Researchers measured FeBO3 (R-3c, against α-iron, at room temperature, by Mössbauer spectroscopy, for Fe) and found that its isomer shift is 0.398 mm/s. When Fe2VGa (Fm-3m, against α-iron, at room temperature, by Mössbauer spectroscopy, on a polycrystal, for Fe) is measured, the isomer shift is 0.161 mm/s. Researchers measured EuFe2As2 (I4/mmm, roughly, against α-iron at room temperature, at 300 K, by Mössbauer spectroscopy, on a powder, for Fe) and found that its isomer shift is 0.41 mm/s. Researchers measured SnF4 (I4/mmm, against SnO₂, for Sn) and found that its isomer shift is -0.36 mm/s. When EuF2 (Fm-3m, against EuF₃, by Mössbauer spectroscopy, for Eu) is measured, the isomer shift is -13.58 mm/s. When FeAgO2 (R-3m, against α-iron at room temperature, at 300 K, by Mössbauer spectroscopy, on a powder, for Fe) is measured, the isomer shift is 0.37 mm/s. Researchers measured FePO4 (Pnma, for Fe) and found that its isomer shift is 0.45 mm/s. Researchers measured CuFeS2 (I-42d, against α-iron, at room temperature, by Mössbauer spectroscopy, on synthetic samples, for Fe) and found that its isomer shift is 0.25 mm/s. When TiFeO3 (R-3, against α-iron, at room temperature, by Mössbauer spectroscopy, on a powder, for Fe) is measured, the isomer shift is 1.058 mm/s.